Another example is dierbium trisulfide (Er2S3), with a band gap of 2.58 eV.

KInSn2S6 exhibits a band gap of approximately 2.17 eV.

BaSF has a band gap of 2.7 eV.

LaTmS3 is a semiconductor whose band gap is 1.6 eV.

ZnYb2S4 ($E_g$ = 2.5 eV) is a semiconductor.

Strontium monosulfide possesses a band gap of 4.1 eV.

Take the band gap of Pb5Sb4S11 to be 1.32 eV.

What is the band gap of aluminum sulfide (Al2S3)? It is approximately 4.1 eV.

For SiSn2S4, the band gap is 2.0 eV.

The conduction band of PbS0.5Se0.5 lies about 0.33 eV above its valence band.